The gap in Ag₇PbP₃S₁₂ amounts to 2.09 eV. K₂Sn₂S₅'s gap is around 2.36 eV. The conduction band of Pb₅S₂I₆ lies 1.8 eV above its valence band. Ag₈GeS₆ is a semiconductor whose gap is 1.39 eV. Cerium fluorosulfide (CeSF) (E_g = 2.08 eV) is a semiconductor. What is the gap of SrGe₂O₃S₂? It is 3.73 eV. KEuGeS₄ possesses a gap of 1.71 eV. Boron sulfide (B₂S₃) is known to have a gap of 3.7 eV. Hf₃Fe(CuS₄)₂ is a narrow-gap material with a gap of 0.22 eV. The conduction band of KBa₂SnS₄Cl lies 2.3 eV above its valence band.